Some typical values of the energy gap are 0 eV for Ru2YZn20 and 1.66 eV for ZnSnP2 (chalcopyrite).